| Compound | Eg (eV) |
|---|---|
| CsCe2CuSe4 | 1.55 |
| Cs3Bi | 0.5 |
| Cs2CdGe3S8 | 3.38 |
| Cs3Bi2Br4.44I4.56 | 2.13 |